Laboratory data

Q: What unit cell has been measured for NH4PuCO5 (P63/mmc)?
A: a = 5.09 Å, c = 10.39 Å.

Q: What unit cell has been measured for K2Gd2Sb2Se9 (C2/m)?
A: 28.18 Å³ per atom.

Q: What unit cell has been measured for CoCr1.2Fe0.8O4 (Fd-3m)?
A: a = 8.379 Å.

Q: What unit cell has been measured for Fe2GeO4 (Fd-3m)?
A: a = 8.413 Å.

Q: What unit cell has been measured for La10Ga5Br4 (I4/mcm)?
A: a = 8.201 Å, c = 32.516 Å, 28.77 Å³ per atom.

Task: give the experimental result for GaPd (P213, 295 K).
Answer: unit cell a = 4.897 Å, 14.68 Å³ per atom

Q: What unit cell has been measured for HfNi1.009Sn (F-43m)?
A: a = 6.08 Å.

Task: give the experimental result for N2H8CuC4O5 (P212121, 206 K).
Answer: unit cell a = 5.229 Å, b = 10.824 Å, c = 13.514 Å, 9.56 Å³ per atom